The gap in CuGa3S5 amounts to approximately 2.4 eV.

GeS0.15Se0.85 has a 1.21 eV gap.